What is the band gap of V2GeC? It has none, as it is a metal. E_g(CsPbCO3F) = 4.15 eV. Disilver carbonate has a band gap of 2.5 eV. It takes around 2.09 eV to lift an electron across the band gap of tetraboron carbide (B4C). The band gap of vanadium aluminum carbide is 0 eV, as it is metallic. PrNi2B2C is a metal (E_g = 0 eV). U2PtC2 is metallic, so its band gap is 0 eV. Consider Mo6S3Br6, which has a band gap of 1.64 eV. It takes 7.5 eV to lift an electron across the band gap of sodium bromide. Ce3Br(SiS4)2 is a semiconductor with a band gap of 2.82 eV.